CsNi₂Se₂ has a band gap of 0 eV. It is a metal.

It takes around 3.6 eV to lift an electron across the band gap of CsLaGeS₄.

What is the band gap of Cs₂UCl₆? It is about 3.17 eV.

Cs₂MgGe₃Se₈ is a semiconductor whose band gap is about 2.04 eV.

E_g(Cs₂SnP₂Se₆) = 2.06 eV.

Take the band gap of Cs₅P₅Se₁₂ to be 2.17 eV.

CsPbBr0.6Cl2.4 is characterized by a band gap of 2.79 eV.

The valence and conduction bands of CsPb₂Br₅ are separated by around 3.4 eV.

How wide is the band gap in Cs₂TiAg₂S₄? It's around 2.44 eV.

CsSn₂Br₅ is known to have a band gap of about 3.3 eV.